Some typical values of the band gap are 2.17 eV for KInSn2S6, 1.71 eV for SnS1.25Se0.75, 2.3 eV for NaInS2, 2.65 eV for Nd2S3, 2.3 eV for K2Cu2GeS4 and 0 eV for CoS2.